The valence and conduction bands of AlAs are separated by about 2.16 eV. Take the forbidden gap of In0.7Ga0.3As to be around 0.58 eV. CdSnAs2 possesses a forbidden gap of 0.26 eV. For GaAs, the forbidden gap is 1.42 eV. Eg(RuAsS) = 1.2 eV. How wide is the forbidden gap in Ga0.832In0.168As0.134Sb0.866? It's around 0.56 eV.